Ga1.8In0.2O3 has a wider gap (4.36 eV) than Ga0.2In0.8P (1.54 eV). The gap is 1.3 eV in CuIn₅S₈, against 0.5 eV in Ga0.75In0.25Sb. PbIn₆Te₁₀ and CsI₃ have gaps of 1.08 and 1.79 eV, respectively. The gap in CrI₃ amounts to 1.2 eV. For SnSe0.67S0.3I0.03, the gap is approximately 0.97 eV. The gap in CsSnIBr₂ amounts to 1.65 eV. The valence and conduction bands of Rb₂TeI₆ are separated by approximately 1.43 eV.